The band gap in FeAgO2 amounts to 1.82 eV.

Ag2BaSiSe4 (Eg = 1.83 eV) is a semiconductor.

With a band gap of approximately 0.76 eV, Ag6Ge10P12 is a semiconductor.

For Li0.6Ag0.4GaS2, the band gap is 3.4 eV.

AgRhO2 possesses a band gap of 1.7 eV.

Ag8SiSe6 is a semiconductor with a band gap of approximately 0.97 eV.